The band gap is 3.08 eV for Ti0.99Cu0.01O2, 1.07 eV for TiS3, 3.1 eV for Ba0.6Sr0.4TiO3, 0 eV for Ti6Sn5, 3.35 eV for RbTiPO5, 3.7 eV for MgTiO3, 1.8 eV for Cs2TiBr6, 0 eV for Nb0.875Ti0.125, 3.32 eV for Ti0.99Sn0.01O2 and 0.1 eV for Hf0.3Ti0.7Se2.